Energy gap
- Ba3SnSb2Se8: 0.97 eV
- Ba3ScInO5Cu2S2: 2.41 eV
- BaCuSeF: 3.0 eV
- Ba2BiInSe5: 1.4 eV
- KBa2SnS4Cl: 2.3 eV
- Ba2YNbO6: 3.8 eV